Experimental results

[measured] SnO2 (P42/mnm, polycrystal): Approximate solid-solubility limit of ZnO in rutile SnO2 ceramics sintered up to 1500 degC, in mol% ZnO; above this amount a second phase appears: value = 1 mol% ZnO